UFe₂Ge₂ has no band gap: it is a metal.

USn₃ is metallic, so its band gap is 0 eV.

UNi₂ is a metal, with no band gap.

The band gap of UNiGa is 0 eV, as it is metallic.